- Ti3TlN (Pm-3m, powder): unit cell (measured) a = 4.191 Å
- CsGaBP2HO9 (P21/c, 295 K): unit cell (measured) 12.50 Å³ per atom
- Ba8Cu14Ge6P26 (Pm-3n, type-I clathrate, disordered Cu/Ge/P framework, 90 K): unit cell (measured) a = 10.063 Å
- H10C2S2Br2N4O (P2/c, 130 K): unit cell (measured) 12.67 Å³ per atom
- C3H8O2NCl (P212121): unit cell (measured) a = 5.202 Å, b = 7.148 Å, c = 17.59 Å, 10.90 Å³ per atom
- H12PtC4S2I4 (P21/c, 293 K): unit cell (measured) 16.09 Å³ per atom
- C9H5N3S (P-1, 293 K): unit cell (measured) 11.41 Å³ per atom
- CoSnF6 (R-3): unit cell (measured) a = 5.211 Å, c = 13.933 Å, 13.65 Å³ per atom
- H14C6N2O5 (P21/c, 120 K): unit cell (measured) 8.04 Å³ per atom
- URhGa (P-62m, 295 K): unit cell (measured) a = 7.006 Å
- LaAs (Fm-3m): unit cell (measured) a = 6.167 Å
- CsTbSiS4 (P212121, powder): unit cell (measured) a = 6.343 Å, b = 6.677 Å, c = 17.659 Å
- C14H10N4O4 (P-1, 298 K): unit cell (measured) a = 3.684 Å, b = 7.582 Å, c = 12.451 Å
- CsPbBr1.5Cl1.5 (Pnma): unit cell (measured) a = 8.079 Å, b = 11.516 Å, c = 8.078 Å
- Nd6Co(GeS7)2 (P63, 296 K): unit cell (measured) a = 10.078 Å, c = 5.77 Å
- GaN5O14 (C2, 173 K): unit cell (measured) 12.78 Å³ per atom
- Ag2TeO3 (P21/c): unit cell (measured) 15.13 Å³ per atom
- GdNi3.95B1.05 (P6/mmm): unit cell (measured) a = 5.009 Å, c = 6.956 Å
- AgH6C6O4Cl (Cmcm, 18 K): unit cell (measured) a = 7.913 Å, b = 7.837 Å, c = 11.798 Å, 10.16 Å³ per atom
- Ag2PdO2 (Immm): unit cell (measured) a = 3.008 Å, b = 4.555 Å, c = 9.898 Å, 13.56 Å³ per atom
- H6C6SN2 (P21/c, 300 K): unit cell (measured) 11.16 Å³ per atom
- ScRh3B (Pm-3m, powder): unit cell (measured) a = 4.08 Å
- Co(HO)2 (P-3m1, powder): unit cell (measured) a = 3.173 Å, c = 4.64 Å
- EuMnSbF (P4/nmm, 293 K): unit cell (measured) a = 4.312 Å, c = 9.436 Å, 21.93 Å³ per atom
- Ta0.247Hf0.75Nb0.003C0.97 (Fm-3m): unit cell (measured) a = 4.59 Å
- Ti4CrBi2 (I4/mcm): unit cell (measured) a = 10.516 Å
- Ba0.67Ca0.33TiO3 (P4mm, 295 K): unit cell (measured) a = 3.949 Å, c = 3.984 Å
- Pd(Se3Br)2 (P-1): unit cell (measured) a = 4.395 Å, b = 7.605 Å, c = 7.992 Å
- LiNb0.5Ta0.5O3 (R3c): unit cell (measured) a = 5.153 Å, c = 13.778 Å
- YZnCuP2 (P-3m1): unit cell (measured) c = 6.523 Å
- Ag0.5Sn0.5Se (Fm-3m): unit cell (measured) a = 5.68 Å
- SN3O2F (Cc, 150 K): unit cell (measured) a = 7.002 Å, b = 13.512 Å, c = 5.017 Å